$E_g$(Sr2CrNbO6) = 2.36 eV. The accepted value for the band gap of Ca5Mg4(VO4)6 is around 2.59 eV. Ba3ScInO5Cu2S2 is known to have a band gap of around 2.41 eV. Going from Mn4Ta2O9 to Ho2O3, the band gap rises from 3.5 eV to 5.3 eV. The conduction band of CsIO3 lies approximately 4.2 eV above its valence band. What is the band gap of Gd2SO2? It is around 4.6 eV. $E_g$(NaNbO3) = 3.4 eV. The accepted value for the band gap of LaNbO4 is 4.35 eV. BeAl2O4 possesses a band gap of 9.0 eV.